BiCuTeO is a narrow-gap material. Its band gap is 0.4 eV.

The valence and conduction bands of Ge3Bi2Te6 are separated by approximately 0.24 eV.

BaZnBi2 has no band gap: it is a metal.

For PbBiO2Br, the band gap is around 2.47 eV.

What is the band gap of Mg3Sb1.2Bi0.8? It is 0.24 eV.

CsBe2BO3F2 exhibits a band gap of 8.23 eV.